Zn2InGaO5
Energy gap: 3.23 eV

Eu3InP3
Energy gap: 0.5 eV

UPd2In
Energy gap: 0 eV

Ga0.832In0.168As0.134Sb0.866
Energy gap: 0.56 eV

Bi2InNbO7
Energy gap: 2.7 eV

EuRhIn
Energy gap: 0 eV

NaInO2
Energy gap: 3.9 eV

Cu0.55Ag0.4InTe2
Energy gap: 0.89 eV

Ba3In2O6
Energy gap: 2.8 eV

InCuSnS4
Energy gap: 1.52 eV